{"formula": "CsCl (Pm-3m, 8.4 K): Photon energy of the ultraviolet absorption peak (U band, first singlet-to-singlet electronic transition) of H- impurity ions replacing Cl- in CsCl, at 8.4 K; an impurity transition, not the host band gap", "source": "experimental", "value [eV]": 5.425}